The forbidden gap of Ca₅Ga₂Sb₆ (0.43 eV) is narrower than that of Cu2Ga2.4ZnS5.6 (2.3 eV).